Reported measurements

Experiment gives S (Fddd, at 589.3 nm, least principal value) a refractive index of 1.958.

Experiments find that Dy2O3 (Ia-3, at 589.3 nm) has a refractive index of 1.9757.

Experiments find that RbZnF3 (Pm-3m, powder, at 589 nm) has a refractive index of 1.508.

Experiments find that Y3Fe5O12 (Ia-3d, at 3000 nm) has a refractive index of 2.168.

Experiments find that KBSi2O6 (P212121, at 589 nm, greatest principal value) has a refractive index of 1.564.

Experiment gives Sb2PbO6 (P-31m, at 589 nm, in the basal plane) a refractive index of 2.092.

Experiment gives KBF4 (Pnma, at 589 nm, least principal value) a refractive index of 1.3239.

Experiment gives TbScO3 (Pnma, film, at 400 nm) a refractive index of 2.11.

Experiment gives KF (Fm-3m, at 589 nm) a refractive index of 1.362.

Experiment gives YVO4 (I41/amd, at 1064 nm, in the basal plane) a refractive index of 1.9573.

Experiment gives CsClO3 (R3m, powder, at 589 nm, along c) a refractive index of 1.508.

Experiments find that SrSO4 (Pnma, at 589 nm, greatest principal value) has a refractive index of 1.631.